With a band gap of 4.35 eV, Sr2SiS4 is a wide-gap material.

Take the band gap of BaSrZnWO6 to be about 3.5 eV.